composition & method & elastic constant C11 [GPa] \\
\hline
InP (F-43m) & experiment & 100 \\
FeCO3 (R-3c, by Brillouin spectroscopy) & experiment & 229 \\